formula, source, unit cell
LiNbIn0.005O3 (R3c), experimental, "a = 5.152 Å, c = 13.867 Å"
"C3H8O3N6 (P212121, 85 K)", experimental, "a = 6.717 Å, b = 7.806 Å, c = 14.633 Å, 9.59 Å³ per atom"
Cs3ZnBr5 (I4/mcm), experimental, "a = 9.633 Å, c = 15.141 Å"
"C4HO3NCl2 (P21/c, 293 K)", experimental, 13.87 Å³ per atom
Eu2SiS4 (P21/m), experimental, "a = 6.517 Å, b = 6.595 Å, c = 8.219 Å"
CaMgUH24C3O23 (P21/m), experimental, 9.72 Å³ per atom
K2MgCl4 (I4/mmm), experimental, a = 4.94 Å
"LaCo2B2 (I4/mmm, powder, 300 K)", experimental, "a = 3.611 Å, c = 10.205 Å"
BaSe (Fm-3m), experimental, a = 6.595 Å
K2Hg2SCl4O3 (P21/m), experimental, "a = 9.532 Å, b = 5.959 Å, c = 10.176 Å"
"Ga3PO7 (R3m, 293 K)", experimental, "a = 7.897 Å, c = 6.757 Å"
"VS2 (P-3m1, powder, 5 K)", experimental, "a = 3.231 Å, c = 5.709 Å"
ErB3Mo (P21/m), experimental, 11.31 Å³ per atom
GdCu4Al8 (I4/mmm), experimental, "a = 8.751 Å, c = 5.148 Å"
"CaMnF5 (P2/c, 293 K)", experimental, 14.28 Å³ per atom
Ba2TiSi2O8 (P4bm), experimental, "a = 8.527 Å, c = 5.21 Å, 14.57 Å³ per atom"
HoTiTaO6 (Pbcn), experimental, "a = 14.559 Å, b = 5.529 Å, c = 5.16 Å"
KBiP4O12 (P21/c), experimental, 13.50 Å³ per atom
"LiHC2O2 (P-1, 120 K)", experimental, 9.79 Å³ per atom
"CsGd2Ag3Te5 (Cmcm, 293 K)", experimental, "a = 4.552 Å, b = 16.255 Å, c = 18.552 Å, 31.20 Å³ per atom"
"URhIn5 (P4/mmm, 292 K)", experimental, "a = 4.62 Å, c = 7.417 Å"
KNaMg2Si4O10F2 (C2/m), experimental, 12.02 Å³ per atom
"C4H7ClN5 (P-1, 173 K)", experimental, 9.50 Å³ per atom
Tb3Mn2C6 (P63/m), experimental, c = 5.005 Å